The conduction band of CsEuBr₃ lies about 2.9 eV above its valence band.

Cs is a metal (Eg = 0 eV).

What is the band gap of Cs₃Bi₂Br₉? It is about 2.54 eV.

Cs3Sb0.96Bi1.04Cl9 is known to have a band gap of around 2.83 eV.

What is the band gap of Cs₂MnP₂Se₆? It is 2.19 eV.

Cs₂FeAgCl₆'s band gap is around 1.55 eV.